It takes 1.7 eV to lift an electron across the band gap of AgGaSnSe4. AgMnO2 is a semiconductor. Its band gap is about 1.43 eV. Ag8GeS6's band gap is approximately 1.39 eV. What is the band gap of AgMg3? It has none, as it is a metal. Argentic fluoride (AgF2) possesses a band gap of approximately 2.2 eV. The band gap of Ag6PS5Cl is about 2.01 eV.